[measured] SnS2 (P-3m1, along c): electronic permittivity = 5.7
[measured] SnO2 (P42/mnm, in the basal plane): electronic permittivity = 3.785
[measured] Al0.8In0.2N (P63mc, film, in the basal plane, 300 K): electronic permittivity = 4.57
[measured] Al0.772In0.228N (P63mc, film, in the basal plane, 300 K): electronic permittivity = 4.71